Some typical values of the band gap are 0 eV for LuH2, 1.85 eV for EuH2, 3.7 eV for InOOH, 4.88 eV for KH3(SeO3)2, 6.8 eV for NH4H2PO4, 5.0 eV for C10H8, 2.08 eV for MnAs3H4S6N, 3.9 eV for C14H10, 1.36 eV for (NH4)2PtI6 and 3.8 eV for C8H6Cl2N2.